Experimental results

| composition | unit cell, lab-measured |
|---|---|
| Ag0.87Sn0.13 (Fm-3m) | a = 4.142 Å |
| H2C5I3N (C2/c, 299 K) | 19.44 Å³ per atom |
| C9H10Br2O (P-1, 150 K) | 11.26 Å³ per atom |
| Sr4Ru1.77Mn1.23O10 (I4/mmm, tetragonal n=3 Ruddlesden-Popper, 300 K) | a = 3.91 Å, c = 27.96 Å |